The conduction band of TaIrSn lies 2.4 eV above its valence band. Eg(LiNb0.55Ta0.45O3) = 3.97 eV. Tantalum diselenide (TaSe2) has an energy gap of 0 eV. It is a metal. TaBe12 is metallic, so its energy gap is 0 eV. Ta4Pd3Te16 is a metal, with no energy gap. Eg(chromium(III) tantalate) = 2.82 eV. The valence and conduction bands of cadmium pyrotantalate are separated by around 3.35 eV. TaCuS3 is a semiconductor with an energy gap of 1.24 eV. With an energy gap of 3.8 eV, PbTa4O11 is a wide-gap material. Consider CaTa4O11, which has an energy gap of around 4.4 eV.